| Compound | Eg (eV) |
|---|---|
| Ga0.8In1.2Se3 | 2.19 |
| CuGa0.95In0.05Se2 | 1.65 |
| AgInGeSe4 | 1.58 |
| Ga1.8In0.2O3 | 4.36 |